Some typical values of the band gap are 0 eV for PdAuScAl and 0 eV for CuPd.